Reported measurements

compound & method & unit cell \\
\hline
NaAg2 (Fd-3m) & experiment & a = 7.95 Å \\
NbN (Fm-3m) & experiment & a = 4.389 Å, 10.57 Å³ per atom \\